hafnium monoboride
Energy gap: 0 eV

tetraboron carbide (B4C)
Energy gap: 2.09 eV

CeIr2B2
Energy gap: 0 eV

CsGeB3O7
Energy gap: 5.76 eV

Pd5B2
Energy gap: 0 eV

magnesium heptaboride (MgB7)
Energy gap: 1.9 eV